Reported measurements

SiO2 (P3221, 40 K): Middle principal g factor of the unpaired electron of the E'4 centre (one hydrogen atom in an oxygen vacancy) in alpha-quartz at 40 K | lab-measured | value 2.0007 1
Hf (P63/mmc, 295 K): Axial ratio c/a of hcp Hf at about 55 GPa and room temperature, at the onset of the transition to the omega phase; it rises with pressure from about 1.58 at ambient pressure | lab-measured | value 1.625 1
Mo (Im-3m, powder, bcc, 300 K): K0', third-order Birch-Murnaghan fit to 300 K data | lab-measured | value 3.6 1
Ag (Fm-3m): Pressure derivative of the bulk modulus, K0' = dK/dP at zero pressure, of fcc Ag (positive: stiffens on compression), from a Vinet fit to room-temperature X-ray volumes up to 165 GPa, with V0 = 17.051 A^3 per atom and K0 = 99.0 GPa | lab-measured | value 6.19 1
GaCuSe2 (I-42d, powder, 6 K): Electron paramagnetic resonance g-factor of the powder line assigned to dilute paramagnetic Ni+ impurity ions in CuGaSe2, at 6 K (trace Ni; a g-factor, not an ordered moment) | lab-measured | value 2.338 1
Ti2GeC (P63/mmc, polycrystal): Pressure derivative of the bulk modulus, K0' = dK/dP (± 0.2; positive means stiffer under compression), from a Birch-Murnaghan fit (K0 = 211 GPa) to the cell volume up to 49 GPa | lab-measured | value 3.9 1
NaCl (Fm-3m, polycrystal, 300 K): Pressure derivative of the isothermal bulk modulus of rock-salt NaCl, dK/dP at zero pressure and 300 K (positive is stiffening), from a fourth-order Birch-Murnaghan fit to data up to 12 GPa with K0 fixed at 23.7 GPa (±0.05) | lab-measured | value 5.14 1
Al (Fm-3m, polycrystal, 295 K): ratio of a polycrystal's electrical resistance at a nearly hydrostatic pressure of 10,000 kgf/cm2 (0.98 GPa) to that at 1 atm, at room temperature, not corrected for the change of the sample's dimensions | lab-measured | value 0.959 1
ZnTe (F-43m): Magnitude of the photoelastic constant p11 of ZnTe at 633 nm (fairly near the gap): change in 1/n^2 for light polarised along a cube axis per unit strain along that same axis. The source prints no sign, so this gives the size only and not the direction | lab-measured | value 0.144 1
HfB2 (P6/mmm, powder): Pressure derivative of the bulk modulus, K0' = dK/dP at zero pressure (positive means stiffening under compression), from a third-order Birch-Murnaghan fit, with K0 = 282 GPa, to the hydrostatic pressure-volume curve up to 50 GPa | lab-measured | value 3.38 1
Ta (Im-3m, polycrystal, 295 K): ratio of a polycrystal's electrical resistance at a nearly hydrostatic pressure of 10,000 kgf/cm2 (0.98 GPa) to that at 1 atm, at room temperature, not corrected for the change of the sample's dimensions | lab-measured | value 0.984 1
HfO2 (P21/c, powder, 300 K): Asymmetry parameter eta = (Vxx - Vyy)/Vzz of the electric field gradient at a dilute (ppm) Ta atom substituting for Hf in monoclinic HfO2 at 300 K, for the majority site, assigned to the ionised donor | lab-measured | value 0.35 1
Si (Ia-3): Poisson's ratio of silicon in the hexagonal-diamond (lonsdaleite-type) phase, polycrystalline. The value is the ratio of the hexagonal phase itself, not a difference from BC8 (Ia-3) silicon | lab-measured | value 0.22 1
CaMnO3 (Pnma, powder, orthorhombic perovskite, 300 K): B' at zero pressure, fourth-order Birch-Murnaghan fit | lab-measured | value 2.9 1
As (R-3m, powder): Pressure derivative dB/dP of the bulk modulus of grey (A7) arsenic at zero pressure (positive: stiffens under compression), from a third-order Birch-Murnaghan fit to powder volumes from 0 to 25 GPa (B0 = 58 GPa) | lab-measured | value 3.3 1
KCl (Fm-3m): refractive index near 600 nm of the rock-salt phase compressed to 2.33 GPa (to 1%), against 1.4896 at 1 atm | lab-measured | value 1.525 1